BN (hexagonal)
Band gap: 5.96 eV

Al₅C₃N
Band gap: 2.2 eV

Sr3.00N0.97O0.050Bi1.060
Band gap: 0.89 eV

AlN
Band gap: 6.2 eV

LaN₅Si₃
Band gap: 4.5 eV

Li₃GaN₂
Band gap: 4.15 eV